Laboratory data

AgIn5Te8 (P-42m, at 298 K, by electromotive force measurements) | measured | formation enthalpy -507 kJ/mol
AlNi (Pm-3m, give or take 0.018, at room temperature, by solution calorimetry) | measured | formation enthalpy -133 kJ/mol
GaCl3 (C2/m, 298 K) | measured | formation enthalpy -525 kJ/mol
K2S2O5 (P21/m, 298.15 K) | measured | formation enthalpy -1534 kJ/mol
GaRh (Pm-3m, powder) | measured | formation enthalpy -146.4 kJ/mol
V3Si (Pm-3n, powder) | measured | formation enthalpy -185.6 kJ/mol
Tl2Te3 (C2/c, at 298 K, by electromotive force measurements) | measured | formation enthalpy -90.2 kJ/mol
UMoO6 (P21/c, give or take 0.017, at 298 K, by scanning calorimetry of its decomposition) | measured | formation enthalpy -1972 kJ/mol